ScNb(PbO₃)₂ has a wider band gap (3.2 eV) than NiOOH (1.75 eV).